{"formula": "NaZr2CoF11 (C2/m)", "source": "measured", "unit cell": "a = 9.037 Å, b = 6.7 Å, c = 7.725 Å"}
{"formula": "Sc3BPb (Pm-3m)", "source": "measured", "unit cell": "a = 4.622 Å, 19.75 Å³ per atom"}
{"formula": "Gd2InCu2 (P4/mbm, polycrystal)", "source": "measured", "unit cell": "a = 7.523 Å, c = 3.81 Å"}
{"formula": "EuCu4As2 (R-3m)", "source": "measured", "unit cell": "a = 4.183 Å, c = 23.154 Å"}
{"formula": "SrAgBi (P63/mmc)", "source": "measured", "unit cell": "a = 4.876 Å, c = 8.48 Å"}
{"formula": "FeAg2SnS4 (I-42m)", "source": "measured", "unit cell": "a = 5.74 Å, c = 10.96 Å, 22.57 Å³ per atom"}
{"formula": "BaHfS3 (Pnma)", "source": "measured", "unit cell": "a = 7.002 Å, b = 9.915 Å, c = 6.995 Å"}
{"formula": "RbAuI3 (C2/m, 295 K)", "source": "measured", "unit cell": "40.85 Å³ per atom"}
{"formula": "NaLi2H4S2NO8 (C2, 173 K)", "source": "measured", "unit cell": "10.44 Å³ per atom"}
{"formula": "HfPdGe (P21/m)", "source": "measured", "unit cell": "a = 6.657 Å, b = 3.936 Å, c = 11.441 Å"}
{"formula": "Nb(FeGe)6 (P6/mmm, powder)", "source": "measured", "unit cell": "a = 5.01 Å, c = 8.013 Å"}
{"formula": "CaMoO4 (I41/a, powder, scheelite, tetragonal)", "source": "measured", "unit cell": "a = 5.227 Å, c = 11.449 Å"}
{"formula": "Pr7Ni2Si5 (Pnma, powder, orthorhombic Pnma)", "source": "measured", "unit cell": "a = 23.32 Å, b = 4.302 Å, c = 13.84 Å"}
{"formula": "Fe2.95Co7.05 (Im-3m)", "source": "measured", "unit cell": "a = 2.841 Å"}
{"formula": "La0.95Sr0.05TiO3 (Pnma)", "source": "measured", "unit cell": "b = 7.912 Å"}
{"formula": "Yb2Pt2Pb (P42/mnm, powder, tetragonal U2Pt2Sn-type, 300 K)", "source": "measured", "unit cell": "a = 7.765 Å, c = 7.021 Å"}
{"formula": "PrBi (Fm-3m)", "source": "measured", "unit cell": "a = 6.46 Å"}
{"formula": "H8C2SeS2N4Cl2 (P21/c)", "source": "measured", "unit cell": "12.98 Å³ per atom"}
{"formula": "DyRh6Ge4 (P-6m2)", "source": "measured", "unit cell": "c = 3.802 Å"}
{"formula": "Co2NiSn2S2 (R-3m)", "source": "measured", "unit cell": "a = 5.395 Å, c = 13.195 Å"}
{"formula": "Ga2Fe2Bi2O9 (Pbam)", "source": "measured", "unit cell": "b = 8.355 Å, c = 5.929 Å"}
{"formula": "Ag2MoI4O14 (C2/c, 293 K)", "source": "measured", "unit cell": "14.80 Å³ per atom"}
{"formula": "P2WO7 (Pa-3)", "source": "measured", "unit cell": "a = 7.95 Å, 12.56 Å³ per atom"}
{"formula": "NpAl4 (Imma)", "source": "measured", "unit cell": "b = 6.26 Å"}